Values from experiment

- NpS (Fm-3m, 300 K): unit cell (measured) a = 5.527 Å
- V2CdO6 (C2/m): unit cell (measured) 12.01 Å³ per atom
- Al2Co3Si3O12 (Ia-3d): unit cell (measured) a = 11.459 Å, 9.40 Å³ per atom
- ZrB2 (P6/mmm): unit cell (measured) a = 3.17 Å, c = 3.533 Å, 10.25 Å³ per atom
- C7H7NO2 (P21, 293 K): unit cell (measured) 9.50 Å³ per atom
- CaSr2Fe2O5Cu2S2 (I4/mmm, 300 K): unit cell (measured) a = 3.902 Å, c = 25.961 Å
- YB2Ru3 (P6/mmm, powder, 295 K): unit cell (measured) a = 5.471 Å, c = 3.027 Å
- MgNb2Co3O9 (P-3c1, 295 K): unit cell (measured) a = 5.167 Å, c = 14.085 Å
- Ba0.2Sr0.8Ti0.5Zr0.5O3 (I4/mcm): unit cell (measured) a = 5.694 Å, c = 8.064 Å
- GdFeO3 (Pnma, powder): unit cell (measured) a = 5.608 Å, b = 7.668 Å, c = 5.349 Å
- Mn5PbS6O24 (P-3): unit cell (measured) a = 14.485 Å, c = 7.525 Å, 12.66 Å³ per atom
- Na5Al3F14 (P4/mnc): unit cell (measured) a = 7 Å, c = 10.39 Å, 11.57 Å³ per atom